U3F12(H2O) and C3H7NO2S have band gaps of 3.8 and 4.68 eV, respectively. The valence and conduction bands of Ba1.8H2.6I are separated by approximately 3.1 eV. The conduction band of C14H10 lies about 3.9 eV above its valence band.